Values from experiment

compound & method & value [at.%] \\
\hline
SiNi3 (Pm-3m, polycrystal, 1323 K): Solubility of Nb in the L12 (beta1) Ni3Si phase at 1323 K: approximate Nb content, in at.% of all atoms, of that phase when saturated against Nb-rich phases (NbNi3 or Nb6Ni16Si7). The saturated phase is poor in Si, with about 78 at.% Ni and 19 at.% Si & experiment & 3 \\
CoSn2 (I4/mcm, 523 K): Equilibrium solubility limit of Cu in CoSn2 at 523 K (250 degC), as atomic percent of all atoms in the phase, from equilibrated Sn-Co-Cu alloys & experiment & 1.6 \\
TaSi2 (P6222, polycrystal): Maximum solubility of Co in TaSi2 in equilibrium with Co silicides at 1100 °C, as a percentage of all atoms (electron microprobe; the site that Co takes was not determined) & experiment & 1.7 \\
Ti3Al (P63/mmc, polycrystal, 1273 K): Solubility limit of W in Al-rich Ti3Al (36 at.% Al) at 1000 °C, in equilibrium with bcc (βTi,W) and TiAl (0.7 ± 0.1 at.% W, against 6.6 at.% in the bcc phase and 0.5 at.% in TiAl) & experiment & 0.7 \\